Measured properties

KCr3O8 (C2/m, powder): Néel temperature of KCr3O8: the Cr spins order antiferromagnetically below this temperature (uncertainty ±4 K) and are paramagnetic above it | experimental | value 125 K
Ga2FeS4 (P-3m1, powder): Temperature below which the Fe spins of the triangular antiferromagnet FeGa2S4 are frozen or nearly frozen (quasistatic, not conventional long-range order), from the cusp in the muon spin relaxation rate | experimental | value 31 K
Fe3Ge (P63/mmc): Spin-reorientation temperature (easy-plane ferromagnet below, easy c axis above) of hexagonal Fe3Ge with 20% of the Fe replaced by Mn (lowered from about 380 K without Mn) | experimental | value 126 K
MnNi2Ge (Fm-3m, film): Ferromagnetic Curie temperature (+/- 10 K) of a pseudomorphic Ni2MnGe film on GaAs(001), elongated along [001] by in-plane epitaxial compression (a = 5.65 A, c = 5.897 A) rather than by uniaxial stress; absolute value, not a change | experimental | value 330 K
MnNi2Ge (Fm-3m, film): Ferromagnetic Curie temperature (approximate) of an epitaxial Ni2MnGe film on GaAs(001), elongated along [001] by in-plane epitaxial compression (a = 5.65 A, c = 5.96 A) rather than by uniaxial stress; absolute value, not a change | experimental | value 320 K
VTe2 (P-3m1): Charge-density-wave ordering temperature (trigonal 1T to monoclinic 1T'' with 3x1x3 double zigzag V chains, on cooling) of undoped VTe2, the Ti-free reference of the V1-xTixTe2 series; about 475 K | experimental | value 475 K
Sr2MnClO3 (P4/nmm): Néel temperature of Sr2MnO3Cl, below which the Mn spins order antiferromagnetically | experimental | value 80 K
V2Ni3O8 (Cmce, powder): Curie-Weiss temperature (negative = antiferromagnetic) of Ni3V2O8 with 10% of the Ni (not V) replaced by Co; smaller in size than the -32 K of the undoped powder | experimental | value -17.5 K
Ba2CoReO6 (Fm-3m): Néel temperature (antiferromagnetic order) of cubic Ba2CoReO6 with Co/Re antisite disorder, amount of disorder not stated; lower than the 40 K and 41 K listed for separately reported samples without antisite disorder | experimental | value 25 K
MnAs (Pnma, film): Lowest temperature at which paramagnetic orthorhombic (Pnma) MnAs appears out of the ferromagnetic hexagonal phase (onset of the first-order loss of ferromagnetic order) in a film clamped in the Pnma (001) plane by GaAs(001). The epitaxial strain is unequal along the two in-plane axes. This is 35 K below the unstrained bulk Curie temperature of 313 K; the two phases coexist up to 313 K | experimental | value 278 K
GeTe (R3m, polycrystal): Ferroelectric (polar rhombohedral to cubic) transition temperature of GeTe with In on 6.7% of the Ge sites, added as In2Te3 so that one cation vacancy accompanies every two In; lowered from 683 K in undoped GeTe | experimental | value 533 K
Fe3Si (Fm-3m, polycrystal): Ferromagnetic Curie temperature of Co2FeSi (two thirds of the Fe in Fe3Si replaced by Co) | experimental | value 1045 K